Hg₃NbF₆ is a metal, with no band gap.

Hg₃Bi₂S₂Cl₈ is characterized by a band gap of around 3.26 eV.

Tl₂HgGeSe₄ has a band gap of 1.28 eV.

Cd0.2595Hg0.7405Te is known to have a band gap of about 0.16 eV.